Measured properties

| composition | electronic permittivity, measured |
|---|---|
| CoTiO3 (R-3, ilmenite, in the basal plane, 300 K) | 5.18 |
| RbFe(MoO4)2 (P-3m1, in the basal plane) | 4.01 |
| BN (F-43m) | 4.5 |
| CuCl (F-43m) | 3.61 |